Table 6. Band gap of some solids
Material	E_g (eV)
FeSi4P4	1.18
BaNb2P2O11	3.55
Ag6Ge10P12	0.76
FeP2	0.37
MnP4 (C2/c)	0.28
Rb2CdP2Se6	2.58
NbP	0
Ga1.04In0.96P2	1.9
UPS	0
RbPbPSe4	2.07